NaSbTe2 has a 0.47 eV band gap. For Na0.2K0.8AsSe2, the band gap is 2.07 eV. Na2SrSiS4 is known to have a band gap of about 3.87 eV. Na3PS4's band gap is 4.05 eV. The valence and conduction bands of Na2Ca2(CO3)3 are separated by 6.05 eV. Na0.75Cu0.25In5S8 is known to have a band gap of around 1.85 eV. Take the band gap of NaYbS2 to be 2.7 eV. Na2ZnSe2 has a wider band gap (2.9 eV) than Na4MgGe2Se6 (2.53 eV). NaSb is a semiconductor whose band gap is 0.82 eV.